lead monotelluride
Forbidden gap: 0.31 eV

Zn₃Pb₃TeV₂O₁₄
Forbidden gap: 3.68 eV

Ag₅Pb₂O₆
Forbidden gap: 0 eV

PbTe0.45Se0.35S0.2
Forbidden gap: 0.34 eV

Pb₂Se₂O₇
Forbidden gap: 3.49 eV

lead(II) iodide
Forbidden gap: 2.32 eV

potassium lead chloride (KPb₂Cl₅)
Forbidden gap: 4.79 eV

RbPb₂Cl₅
Forbidden gap: 4.83 eV

Pb₃Nb₄O₁₃
Forbidden gap: 2.95 eV

Pb₃Ca
Forbidden gap: 0 eV